LaNiC2 has no bandgap: it is a metal. Ag2CO3 is characterized by a bandgap of about 2.5 eV. C4H8N2O3 has a bandgap of 4.95 eV. SrC6 is a metal, with no bandgap. For W2C, the bandgap is zero. C (diamond) has a 5.47 eV bandgap.